| Material | Eg (eV) |
|---|---|
| Nd2Hf2O7 | 5.0 |
| CuNb2O6 | 1.9 |
| Ti0.875V0.125O2 | 2.59 |
| Y2Mo4O15 | 3.5 |